Reported measurements

- FeSi (P213, powder): Pressure above which FeSi changes from the P213 (B20) structure to the CsCl (B2) structure, reversed on decompression, with no detectable temperature dependence from 1200 to 2400 K (uncertainty 2 GPa): value (measured) 30 GPa